E_g(Sr2Ni0.2Zn0.8TeO6) = 4.05 eV.

SrZnSiSe4 has a 1.93 eV band gap.

Zinc disulfide has a 2.7 eV band gap.

The accepted value for the band gap of Sr2Ni0.8Zn0.2TeO6 is approximately 3.76 eV.

ZnDy2S4 exhibits a band gap of about 3.1 eV.

Another example is MgZn3Te4, with a band gap of 2.4 eV.